YPt2B2C is a metallic conductor, and has no band gap. Consider SrY2O4, which has a band gap of 6.1 eV.